Table 6. Band-gap energy of some solids
Material	$E_g$ (eV)
P2Pd3S8	2.12
Hf2Se3S	1.35
Rb2TiCu2S4	2.19
Ba8Sn4S15	2.31